With an energy gap of around 2.75 eV, BiOBr is a semiconductor.

Take the energy gap of LuFe2O4 to be 0.5 eV.